The energy gap is 1.6 eV for ZnSnP14, 0.73 eV for LaCd3P3, 0 eV for SrPd2P2, 2.02 eV for CdP2, 2.02 eV for Cs2FeP2Se6 and 1.3 eV for FePSe3.